Reported measurements

Experiments find that CuSe2Cl (P21/c, powder) has a highest zone-centre phonon of 250 cm⁻¹.

Experiment gives CuCl (F-43m, 80 K) a highest zone-centre phonon of 173 cm⁻¹.

Experiments find that Cu2OSeO3 (P213, cubic P2_13, 20 K) has a highest zone-centre phonon of 831 cm⁻¹.

Experiment gives BiPO4 (P21/c, powder) a highest zone-centre phonon of 1076 cm⁻¹.

Experiment gives Ca2NaIO6 (P21/c, powder) a highest zone-centre phonon of 721 cm⁻¹.

Experiments find that CuS (P63/mmc, film, hexagonal) has a highest zone-centre phonon of 474 cm⁻¹.

Experiment gives LiSeCN (Pnma, powder) a highest zone-centre phonon of 2090 cm⁻¹.

Experiments find that Mg2Si (Fm-3m, 300 K) has a highest zone-centre phonon of 266.9 cm⁻¹.

Experiment gives SiO2 (P3221, 1.5 K) a highest zone-centre phonon of 1157 cm⁻¹.

Experiments find that C16H8F2N2O2 (P21/c, powder) has a highest zone-centre phonon of 3271 cm⁻¹.

Experiment gives Tl2PdCl4 (P4/mmm, powder) a highest zone-centre phonon of 325.5 cm⁻¹.

Experiments find that Ga2O3 (C2/m, beta (monoclinic)) has a highest zone-centre phonon of 766.2 cm⁻¹.

Experiment gives Li4GeO4 (Cmcm, powder) a highest zone-centre phonon of 762.1 cm⁻¹.

Experiments find that Bi7O5F11 (C2) has a highest zone-centre phonon of 595 cm⁻¹.

Experiments find that K4CdP2 (R-3m, powder) has a highest zone-centre phonon of 355 cm⁻¹.

Experiment gives La2MnCoO6 (P21/c, polycrystal, 295 K) a highest zone-centre phonon of 642 cm⁻¹.

Experiments find that TbMnO3 (Pnma, orthorhombic perovskite, 300 K) has a highest zone-centre phonon of 644.4 cm⁻¹.

Experiment gives MgO (Fm-3m, rocksalt, 295 K) a highest zone-centre phonon of 396.5 cm⁻¹.

Experiment gives InSe (P63/mmc) a highest zone-centre phonon of 227 cm⁻¹.

Experiment gives Cs2NaInCl6 (Fm-3m) a highest zone-centre phonon of 294.6 cm⁻¹.

Experiments find that KC8 (Fddd, stage-1 graphite intercalation compound, 300 K) has a highest zone-centre phonon of 1510 cm⁻¹.

Experiments find that CsCl (Pm-3m, film) has a highest zone-centre phonon of 101 cm⁻¹.

Experiments find that AlOOH (Cmc21, powder, boehmite, orthorhombic, 300 K) has a highest zone-centre phonon of 3290 cm⁻¹.

Experiment gives In0.77Ga0.23As (F-43m, 295 K) a highest zone-centre phonon of 248 cm⁻¹.